CeVO4's band gap is 1.8 eV. CeBRh3 is a metal (Eg = 0 eV). CeYbS3 is a semiconductor whose band gap is 1.3 eV. It takes around 1.3 eV to lift an electron across the band gap of CeErS3.